{"formula": "Sr2RuO4 (I4/mmm): Upper limit (a null result, not a measured slope) on the size of the linear change, up or down, of the superconducting transition temperature (about 1.5 K) with small static shear strain eps_zx between [100] and [001]. No change was detected for either sign of shear. The strain is the tensor component, half the change of the right angle, so 1% is 0.02 rad", "source": "experimental", "value [mK per % of tensor shear strain]": 6}